The valence and conduction bands of MnGa₂S₄ are separated by 3.47 eV. The accepted value for the forbidden gap of CsInSnS₄ is 2.92 eV. K₂Hg₆S₇ has a forbidden gap of about 1.51 eV. Eg(Cd₄GeS₆) = 2.52 eV. The forbidden gap of LiMo₆S₈ is 0 eV, as it is metallic. Rb₂Hg₆S₇ has a 1.55 eV forbidden gap. Another example is Na₂CuSbS₃, with a forbidden gap of 1.8 eV. For SrGa₂S₄, the forbidden gap is 4.4 eV. Tl₃AsS₄ has a forbidden gap of around 1.8 eV. How wide is the forbidden gap in Ga₄SnS₇? It's 3.1 eV.